| compound | unit cell, experimental |
|---|---|
| AgNbF6 (P42/mcm) | c = 9.6 Å |
| KB3H8 (P21/m, powder, 221 K) | a = 5.57 Å, b = 8.13 Å, c = 5.32 Å |
| Ca3WO6 (P21/c, powder) | a = 5.54 Å, b = 5.79 Å |
| Rb2NaBiF6 (Fm-3m) | a = 9 Å, 18.2 Å³ per atom |
| Rb2MoO4 (Pnma, powder, 290 K) | a = 8.09 Å, b = 6.37 Å, c = 11.1 Å |
| TmOBr (P4/nmm, powder) | c = 8.29 Å |
| ZrS2 (P-3m1, powder, 1T trigonal) | a = 3.66 Å, c = 5.83 Å |
| VPH5NO6 (Pca21) | a = 6.83 Å, b = 8.82 Å, c = 9.23 Å, 9.9 Å³ per atom |
| Tl5Te3 (I4/mcm) | a = 8.93 Å, c = 12.59 Å, 31.4 Å³ per atom |
| K2In2As3 (P21/c) | 28.7 Å³ per atom |
| SrPt5 (P6/mmm) | a = 5.4 Å, c = 4.36 Å, 18.3 Å³ per atom |
| Rb2LuSi4O10F (P21/m, 298 K) | 15.2 Å³ per atom |
| NaGdP2H2CO7 (P21/c, 100 K) | 11.9 Å³ per atom |
| Rb2Hg2PdBr8 (C2/m) | c = 10.24 Å |
| NaHF2 (R-3m) | a = 3.47 Å, c = 13.75 Å, 12.0 Å³ per atom |
| C20H13Br2P (P-1, 170 K) | 11.9 Å³ per atom |
| Ba3BPO3 (P63/mmc) | a = 5.5 Å, c = 13.51 Å, 22.1 Å³ per atom |
| CaBe2N2 (I4/mcm) | a = 5.56 Å, c = 6.88 Å, 10.6 Å³ per atom |
| Eu3GaO6 (Cmc21) | a = 9.03 Å, b = 11.34 Å, c = 5.5 Å |
| Ho2Ni0.95Si2.95 (P6/mmm, 295 K) | a = 3.95 Å, c = 4 Å |
| CsCuUS3 (Cmcm, 153 K) | a = 4 Å |
| MnC4BrO4 (P21/c, 100 K) | 16.4 Å³ per atom |
| GdTe3 (Cmcm) | c = 4.33 Å |
| C7H11N3O2S (P-1, 298 K) | 9.7 Å³ per atom |
| LiEu2IrO6 (P21/c) | 11.7 Å³ per atom |
| NaSbS2 (C2/c, film) | a = 8.24 Å, b = 8.28 Å, c = 6.84 Å |
| La3FeGaSe7 (P63, powder) | c = 6.35 Å |
| RbAuC2N2 (C2/c) | 22.1 Å³ per atom |
| C3H3O7N7 (P21/c, 153 K) | 11.3 Å³ per atom |
| CdHClO (P63mc) | a = 3.66 Å, c = 10.23 Å, 14.9 Å³ per atom |
| SrLiAs (Pnma, 295 K) | a = 7.65 Å, b = 4.52 Å, c = 8.04 Å, 23.1 Å³ per atom |
| Ir0.9Ta0.1 (Fm-3m) | a = 3.86 Å |